compound & method & unit cell \\
\hline
GdOs2PC (Cmcm) & experiment & b = 10.89 Å \\
CsTmS2 (P63/mmc) & experiment & c = 15.96 Å \\
GdSn2 (Cmcm, 200 K) & experiment & a = 4.42 Å, b = 16.5 Å, c = 4.33 Å \\
H7C6NO2 (R-3, 90 K) & experiment & a = 24.93 Å, c = 5.24 Å, 9.8 Å³ per atom \\
CaBiCO4F (Pmmn) & experiment & a = 3.8 Å, b = 3.8 Å, c = 13.57 Å, 12.2 Å³ per atom \\
MnTiO3 (R-3, powder) & experiment & a = 5.14 Å, c = 14.29 Å \\
Ce2PdIn8 (P4/mmm, powder) & experiment & a = 4.7 Å, c = 12.21 Å \\
HfAl3 (I4/mmm, powder) & experiment & a = 3.99 Å, c = 17.14 Å \\
N2H14NiC4O6Cl2 (P21/c, 100 K) & experiment & 9.3 Å³ per atom \\
BaB2Se6 (Cmce) & experiment & a = 11.33 Å, b = 7.66 Å, c = 10.31 Å, 24.9 Å³ per atom \\
Sr2ErRuO6 (P21/c, powder) & experiment & a = 5.76 Å, b = 5.76 Å \\
H8C6NClO (P21/c, 173 K) & experiment & 10.0 Å³ per atom \\
Sr2Nd(FeO3)3 (C2/c, 80 K) & experiment & b = 5.48 Å \\
Mg0.96Ni0.04Ta2O6 (P42/mnm) & experiment & a = 4.72 Å, c = 9.21 Å \\
C17H22B10 (P-1, 293 K) & experiment & 9.6 Å³ per atom \\
LiErF4 (I41/a, nanostructure) & experiment & a = 5.15 Å, c = 10.67 Å \\